UIr₂ is a metal, with no band gap. The band gap of UCo₂Ge₂ is 0 eV, as it is metallic. The band gap of FeGeU is 0 eV, as it is metallic. UGa₃ has no band gap: it is a metal.